Zirconium vanadate (ZrV2O7) has a wider band gap (2.05 eV) than lithium ruthenate (0.11 eV). Bismuthyl chloride (BiOCl)'s band gap is approximately 3.22 eV. The valence and conduction bands of NaYbO2 are separated by 4.5 eV. For Na3C3N3O3, the band gap is around 5.06 eV. NiMoO4 (C2/m) has a band gap of around 2.2 eV.